Experimental results

- Tb3Co3.25Al0.75 (Cmcm, 298 K): unit cell (lab-measured) a = 4.09 Å, b = 10.13 Å, c = 12.991 Å
- Sr0.9955Pr0.003Ti0.7Zr0.3O3 (I4/mcm): unit cell (lab-measured) a = 5.607 Å, c = 7.929 Å
- NaFeO2 (R-3m, powder, O3-type layered, hexagonal setting): unit cell (lab-measured) a = 3.022 Å, c = 16.074 Å
- SrCu2GeSe4 (Ama2): unit cell (lab-measured) a = 10.807 Å, b = 10.735 Å, c = 6.541 Å
- GeP2H17C6Cl3O2 (P-1, 120 K): unit cell (lab-measured) 11.81 Å³ per atom
- S2O5F2 (P-421c): unit cell (lab-measured) a = 7.521 Å, c = 9.261 Å, 14.55 Å³ per atom
- CeB2Ir3 (P6/mmm): unit cell (lab-measured) a = 5.52 Å, c = 3.066 Å, 13.48 Å³ per atom
- SmFeO3 (Pnma, 296 K): unit cell (lab-measured) a = 5.592 Å, b = 7.708 Å, c = 5.399 Å, 11.64 Å³ per atom
- HoN (Fm-3m, powder): unit cell (lab-measured) a = 4.865 Å
- AgHg3SbO6 (R-3c, 293 K): unit cell (lab-measured) a = 9.627 Å, c = 12.601 Å, 15.32 Å³ per atom
- AgSbPbS3 (P21/c): unit cell (lab-measured) 23.86 Å³ per atom
- PbH5C4O2Cl (P21/c, 296 K): unit cell (lab-measured) 11.29 Å³ per atom
- KAuCl4 (Pc): unit cell (lab-measured) 28.12 Å³ per atom
- ScCo3B2 (P6/mmm): unit cell (lab-measured) a = 4.864 Å, c = 2.997 Å, 10.23 Å³ per atom
- MgCl2 (R-3m): unit cell (lab-measured) a = 3.595 Å, c = 17.59 Å, 21.88 Å³ per atom
- Er4O4Se3 (Cmcm, powder, 295 K): unit cell (lab-measured) c = 4.092 Å
- Ni (Fm-3m, 293 K): unit cell (lab-measured) a = 3.524 Å, 10.94 Å³ per atom
- AlF3 (R-3c): unit cell (lab-measured) a = 4.925 Å, c = 12.448 Å, 10.90 Å³ per atom
- Hf9Mo4NiO0.84 (P63/mmc): unit cell (lab-measured) a = 8.655 Å, c = 8.463 Å
- CuHgC4S4N4 (Pbcn): unit cell (lab-measured) a = 9.03 Å, b = 7.68 Å, c = 15.15 Å, 18.76 Å³ per atom
- YMnAsO (P4/nmm): unit cell (lab-measured) a = 3.957 Å, c = 8.75 Å
- Al0.9Mg0.03Zn0.07 (Fm-3m, fcc solid solution): unit cell (lab-measured) a = 4.053 Å
- Ho2Ti2O7 (Fd-3m, cubic pyrochlore, 0.5 K): unit cell (lab-measured) a = 10.083 Å
- C10H14CdN4O4 (P-1, 293 K): unit cell (lab-measured) 10.08 Å³ per atom